For Ga2.5As1.5Se1.5, the band gap is 1.6 eV.

ThAsSe has a band gap of 0 eV. It is a metal.

The accepted value for the band gap of As2O3 is 4.0 eV.

With a band gap of 1.45 eV, Ba2As2Se5 is a semiconductor.

InAs0.76P0.24 exhibits a band gap of 0.61 eV.

LaIrAs is a metallic conductor, and has no band gap.